Some typical values of the band gap are 1.2 eV for WSe₂, 3.9 eV for Ba₂WO₅, 1.8 eV for CuBi(WO₄)₂, 0 eV for RuW, 2.56 eV for Bi2Mo0.94W0.06O6, 0 eV for W₂B, 0 eV for WC, 2.1 eV for Cu₂WS₄, 2.97 eV for NiWO₄ and 1.2 eV for LaWN₃.